By experiment, one obtains for C17H17IN2O3S (P21/c, 123 K) a unit cell of b = 21.158 Å.

By experiment, one obtains for Al0.955Zn0.045 (Fm-3m) a unit cell of a = 4.046 Å.

Measurements on C5H4FO (P-1, 218 K) yield a unit cell of 9.37 Å³ per atom.

Measurements on Yb4Si2S3O7 (I41/amd) yield a unit cell of a = 11.543 Å, c = 13.322 Å, 13.87 Å³ per atom.

By experiment, one obtains for Cs4Hf3Se14 (C2/c, 153 K) a unit cell of a = 22.758 Å, b = 8.844 Å, c = 14.276 Å.

By experiment, one obtains for Ge (P43212, simple tetragonal st12 (Ge-III)) a unit cell of a = 5.927 Å, c = 6.969 Å.

By experiment, one obtains for Pr7Co2Ge4 (P21/c, 293 K) a unit cell of 25.07 Å³ per atom.

By experiment, one obtains for SrPt2As2 (Pmmn) a unit cell of a = 4.482 Å, b = 4.525 Å, c = 9.869 Å.